AgGa0.5In0.5Se2 possesses a band gap of 1.4 eV.

With a band gap of 1.7 eV, Gd2SnSe5 is a semiconductor.

How wide is the band gap in Ce4Se3O4? It's 1.69 eV.

Take the band gap of HfSe2 to be 1.13 eV.

The valence and conduction bands of Cu1.95Zn1.1Sn0.96Se4 are separated by 1.01 eV.

K2EuGeSe5 is known to have a band gap of 1.84 eV.